E_g(AgMnO2) = 1.43 eV. MnO2 (β) is a narrow-gap material whose energy gap is 0.26 eV. Going from ytterbium manganite (YbMnO3) to TbMn2O5, the energy gap rises from 1.35 eV to 1.4 eV. Zinc manganese oxide's energy gap is around 1.7 eV. Mn2CoGa is metallic, so its energy gap is 0 eV. UMn2 is a metallic conductor, and has no energy gap. Mn3SnC has an energy gap of 0 eV. It is a metal. The energy gap in MnZn(GeN2)2 amounts to 2.6 eV. The energy gap of Mn3Pt is 0 eV, as it is metallic.